Some typical values of the band gap are 1.8 eV for KP15 and 2.3 eV for C22H18NPCuI.